PrPt2B2C is a metal (E_g = 0 eV).

TmNi2B2C is a metal, with no energy gap.

Bi4B2O9 possesses an energy gap of 3.02 eV.

The energy gap of B2S3 is approximately 3.7 eV.

What is the energy gap of Co2B? It has none, as it is a metal.

FeB has no energy gap: it is a metal.

BiB2O4(OH) has an energy gap of 4.28 eV.

The valence and conduction bands of GdAl3(BO3)4 are separated by around 7.08 eV.

The accepted value for the energy gap of B4.3C is 2.09 eV.

CeCo12B6 is metallic, so its energy gap is 0 eV.